Gd3Sc2Ga3O12
Forbidden gap: 6.4 eV

GdSF
Forbidden gap: 2.53 eV

Ca2GdSbO6
Forbidden gap: 4.7 eV

GdNbO4
Forbidden gap: 4.93 eV

PbGd2Te4
Forbidden gap: 0.46 eV

GdPt3Si
Forbidden gap: 0 eV